Laboratory data

Task: give the experimental result for KVF6 (R-3, powder).
Answer: unit cell c = 7.38 Å